For Ca₃V₂O₈, $E_g$ = 3.55 eV. Bi₂MoO₆ is a semiconductor with a forbidden gap of 2.7 eV. CaIrO₃ exhibits a forbidden gap of 0.34 eV. For Sr₂GeGa₂S₆O, the forbidden gap is 3.15 eV. The valence and conduction bands of CdTiO₃ are separated by 2.8 eV. Bi₄BrI₃O₄ is a semiconductor. Its forbidden gap is 1.78 eV. Gd₂Sn₂O₇'s forbidden gap is 4.9 eV. The accepted value for the forbidden gap of Ge0.969Ga0.026Mo0.005O2 is 4.6 eV. Consider CuNbO₃ (monoclinic), which has a forbidden gap of 2.0 eV. The forbidden gap of SrCuO₂ is about 1.42 eV.